NbSi2 (P6222) by measurement -> elastic constant C33 468 GPa
Tb (P63/mmc, 295 K) by measurement -> elastic constant C33 72.25 GPa
KClO4 (Pnma) by measurement -> elastic constant C33 37.2 GPa
HgCl (I4/mmm) by measurement -> elastic constant C33 80.1 GPa
LiNbO3 (R3c, trigonal ferroelectric, point group 3m, 298 K) by measurement -> elastic constant C33 231 GPa
C (P63/mmc, 300 K) by measurement -> elastic constant C33 38.7 GPa
Al2O3 (R-3c, 300 K) by measurement -> elastic constant C33 498.1 GPa
FeF2 (P42/mnm, 1.5 K) by measurement -> elastic constant C33 184 GPa
KP(HO2)2 (I-42d, 295 K) by measurement -> elastic constant C33 56.2 GPa
Mn2SiO4 (Pnma) by measurement -> elastic constant C33 258.4 GPa
ZnS (P63mc) by measurement -> elastic constant C33 140 GPa
TiB1.97 (P6/mmm) by measurement -> elastic constant C33 458.1 GPa
Bi (R-3m, 4.2 K) by measurement -> elastic constant C33 40.4 GPa
Ho (P63/mmc, 295 K) by measurement -> elastic constant C33 79.6 GPa
P (Cmce, black phosphorus (orthorhombic, puckered honeycomb layers)) by measurement -> elastic constant C33 55.1 GPa
KNO3 (Pnma, by ultrasonic pulse echo, on a single crystal) by measurement -> elastic constant C33 29.9 GPa
AlHO2 (Pmn21) by measurement -> elastic constant C33 375.9 GPa
Ca3TaGa1.5Al1.5Si2O14 (P321, 296 K) by measurement -> elastic constant C33 232.8 GPa
SrClF (P4/nmm) by measurement -> elastic constant C33 76.8 GPa
LiAl(SiO3)2 (C2/c) by measurement -> elastic constant C33 303 GPa
Cd (P63/mmc, at 300 K, by ultrasonic pulse-echo, on a single crystal) by measurement -> elastic constant C33 50.9 GPa
BeAl2O4 (Pnma) by measurement -> elastic constant C33 527.7 GPa
Sr2RuO4 (I4/mmm, tetragonal layered perovskite, 4 K) by measurement -> elastic constant C33 257.2 GPa
CdS (P63mc) by measurement -> elastic constant C33 93.97 GPa